Mn3NiN (Pm-3m, film, 100 nm): Néel temperature (non-collinear antiferromagnetic order) of a nearly unstrained (001) film with c = 3.883 A (biaxial in-plane strain -0.03%, inferred from c; negative is compressive). The unstrained target has a = 3.8805 A and T_N = 235 K | measured | value 240 K